[measured] CaTeO3 (P1, 275 K): unit cell = 16.88 Å³ per atom
[measured] Cu (Fm-3m): unit cell = a = 3.615 Å, 11.81 Å³ per atom
[measured] CaTe3O8 (C2/c): unit cell = 13.37 Å³ per atom
[measured] SiP2O7 (P21/c): unit cell = 10.88 Å³ per atom
[measured] Lu (P63/mmc): unit cell = a = 3.51 Å, c = 5.567 Å, 29.69 Å³ per atom
[measured] Na2MnH4S2O10 (P21/c): unit cell = 10.52 Å³ per atom
[measured] SnH5C3I3N (Cm, 293 K): unit cell = 19.90 Å³ per atom
[measured] C11H8N2 (Fdd2, 153 K): unit cell = a = 11.055 Å, b = 12.839 Å, c = 12.213 Å, 10.32 Å³ per atom